The band gap of CuIn5S8 is 1.3 eV.

For YBa2Cu3O6, the band gap is 1.7 eV.

Cs5Cu3Cl6I2 is a wide-gap material. Its band gap is around 3.74 eV.

CuGe2Hf is a metal (Eg = 0 eV).